Band gap
- La2MoO6: 3.65 eV
- LaRu2P2: 0 eV
- LaNi3Cu2: 0 eV
- lanthanum sesquicarbide (La2C3): 0 eV
- lanthanum oxybromide: 5.35 eV
- LaIrGe3: 0 eV